Zn0.11Cd0.89Se is a semiconductor whose band gap is 1.82 eV. Consider MnCu2GeSe4, which has a band gap of about 1.48 eV. KPbBiSe3's band gap is approximately 0.58 eV. Take the band gap of BaFe1.79Se3 to be approximately 0.3 eV.